Reported measurements

When YMn6Sn4Ge2 (P6/mmm, along c, 1.8 K) is measured, the saturation moment per atom is 0.9385 μB. When HoFe9Mo3 (I4/mmm, 5 K) is measured, the saturation moment per atom is 0.1538 μB. Researchers measured Mn2CoGa (F-43m, 5 K) and found that its saturation moment per atom is 0.525 μB. Researchers measured CeTiGe3 (P63/mmc, hexagonal perovskite BaNiO3-type, 2 K) and found that its saturation moment per atom is 0.344 μB. When EuPd3S4 (Pm-3) is measured, the saturation moment per atom is 0.4625 μB. Researchers measured Mn1.02Co0.98Si (Pnma, 18 K) and found that its saturation moment per atom is 1.1 μB. Researchers measured UFe6Ga6 (Immm, 5 K) and found that its saturation moment per atom is 0.9462 μB. When EuO (Fm-3m, film, rocksalt, 2 K) is measured, the saturation moment per atom is 3.5 μB. Researchers measured Fe2N0.72 (P6322, powder, hexagonal epsilon, 80 K) and found that its saturation moment per atom is 1.234 μB. When La0.9Pb0.1MnO3 (R-3c) is measured, the saturation moment per atom is 0.696 μB. When Mn2VGa (Fm-3m, polycrystal, 5 K) is measured, the saturation moment per atom is 0.47 μB. When Mn0.7Fe0.3NiSi (Pnma, 5 K) is measured, the saturation moment per atom is 0.7502 μB. Researchers measured Co2Fe0.7Cr0.3Si (Fm-3m, cubic L2_1 Heusler, 5 K) and found that its saturation moment per atom is 1.225 μB. When UCoGa (P-62m, 1.8 K) is measured, the saturation moment per atom is 0.1867 μB. Researchers measured FeCo2Si (Fm-3m, polycrystal, 4.2 K) and found that its saturation moment per atom is 1.45 μB. Researchers measured GdI2 (P63/mmc, powder) and found that its saturation moment per atom is 2.443 μB. When Pr0.65Sr0.35MnO3 (Pnma, nanostructure, orthorhombic perovskite, 4 K) is measured, the saturation moment per atom is 0.72 μB. When Mn2FeReO6 (P21/c) is measured, the saturation moment per atom is 0.5 μB. Researchers measured EuC2 (C2/c, ceramic, 2.5 K) and found that its saturation moment per atom is 2.233 μB. Researchers measured HoRh6Ge4 (P-6m2, 0.4 K) and found that its saturation moment per atom is 0.9182 μB. Researchers measured SmRh6Ge4 (P-6m2, 0.4 K) and found that its saturation moment per atom is 0.03091 μB. When DyCo10Mo2 (I4/mmm, 4.2 K) is measured, the saturation moment per atom is 0.02308 μB. Researchers measured Al(FeB)2 (Cmmm, 2 K) and found that its saturation moment per atom is 0.48 μB. When HoAl2 (Fd-3m, 2 K) is measured, the saturation moment per atom is 3.05 μB. Researchers measured EuAgAs (P63/mmc, in the basal plane, 2 K) and found that its saturation moment per atom is 2.217 μB. When CoH4(ClO)2 (C2/m, 4 K) is measured, the saturation moment per atom is 0.3333 μB. Researchers measured MnSb0.5 (P4/nmm) and found that its saturation moment per atom is 0.624 μB. When Fe3O4 (Fd-3m, nanostructure, 5 K) is measured, the saturation moment per atom is 0.5448 μB. Researchers measured CeRuPO (P4/nmm, tetragonal ZrCuSiAs type, along c, 2 K) and found that its saturation moment per atom is 0.1075 μB. Researchers measured GdMn6Sn6 (P6/mmm, powder, 4.2 K) and found that its saturation moment per atom is 0.4538 μB. Researchers measured AgCrSe2 (R3m, hexagonal delafossite-type, polar R3m) and found that its saturation moment per atom is 0.7 μB. When YTiCo11 (I4/mmm) is measured, the saturation moment per atom is 1.092 μB.